The bandgap is 4.39 eV for CuAlBr3Cl, 2.25 eV for Al0.25Ga0.25In0.5P, 7.7 eV for Al4SiO8, 1.82 eV for LiAlB14, 0 eV for Os4Al13, 2.33 eV for Al0.44In0.56P, 0 eV for MoAl2, 1.16 eV for Al0.4Ga0.6Sb, 6.3 eV for Sr3Al2O6 and 2.2 eV for Al2Ag2Bi2S3Cl8.